Experiment gives SrBiS2F (P4/nmm, 300 K) a unit cell of a = 4.08 Å, c = 13.81 Å, 23.0 Å³ per atom.

Experiment gives Al2SiO5 (Pnma) a unit cell of a = 7.58 Å, b = 5.74 Å, c = 7.43 Å, 10.1 Å³ per atom.

Experiments find that MgCo2 (P63/mmc, powder) has a unit cell of a = 4.85 Å, c = 7.94 Å.

Experiment gives NdH5CS2NO8 (P-1, 293 K) a unit cell of 10.6 Å³ per atom.

Experiments find that Al0.969B0.031N (P63mc) has a unit cell of c = 4.98 Å.

Experiment gives ZnO (P63mc, film) a unit cell of c = 5.2 Å.

Experiments find that GdH18C3S3O18F9 (P63/m) has a unit cell of a = 13.7 Å, c = 7.51 Å, 11.7 Å³ per atom.

Experiments find that In0.64Ga0.36NO0.026C0.06 (P63mc, 45 nm) has a unit cell of c = 5.51 Å.

Experiment gives TlSbP2Se6 (P21, powder, 293 K) a unit cell of b = 7.84 Å.

Experiment gives TbPo (Fm-3m) a unit cell of a = 6.25 Å, 30.6 Å³ per atom.

Experiments find that Rb2FeCuC6N6 (Fm-3m) has a unit cell of a = 9.98 Å, 15.5 Å³ per atom.

Experiments find that Mn3RhN (Pm-3m) has a unit cell of a = 3.94 Å, 12.2 Å³ per atom.

Experiments find that Co2SiO4 (Pnma) has a unit cell of a = 10.3 Å, b = 6 Å, c = 4.78 Å, 10.6 Å³ per atom.

Experiment gives La5Ge2C2 (Pbam) a unit cell of a = 8.87 Å, b = 12.95 Å, c = 4.27 Å, 27.3 Å³ per atom.

Experiment gives C8H8FNO (Cc, 120 K) a unit cell of 9.9 Å³ per atom.

Experiment gives RbSmS2 (R-3m, 293 K) a unit cell of a = 4.14 Å, c = 22.88 Å, 28.3 Å³ per atom.

Experiments find that BaFeF4 (Cmc21) has a unit cell of a = 4.24 Å.

Experiment gives Sr5As3O12F (P63/m, 294 K) a unit cell of a = 9.99 Å, c = 7.39 Å, 15.2 Å³ per atom.

Experiment gives GdCBr (C2/m) a unit cell of a = 7.07 Å, b = 3.83 Å, c = 9.97 Å.

Experiment gives Eu2Pt3Pb5 (Cmc21) a unit cell of a = 4.61 Å, b = 27.31 Å, c = 7.51 Å.

Experiments find that Mg1.97Li0.03Si0.3Sn0.7 (Fm-3m, doped, cubic antifluorite) has a unit cell of a = 6.61 Å.

Experiment gives Eu2Cd2As3 (C2/m, 300 K) a unit cell of 25.8 Å³ per atom.

Experiments find that Cu2ZnSnS4 (I-4, powder, 295 K) has a unit cell of a = 5.43 Å, c = 10.83 Å.

Experiments find that C6H5O (P-1, 100 K) has a unit cell of 9.6 Å³ per atom.